Tl2Pt3 is metallic, so its band gap is 0 eV.

CePt3Si is metallic, so its band gap is 0 eV.

SrPt2Sb2 is a metal ($E_g$ = 0 eV).

PtS2 is a semiconductor. Its band gap is 0.95 eV.

The band gap of Pt is 0 eV, as it is metallic.

CePtSi has no band gap: it is a metal.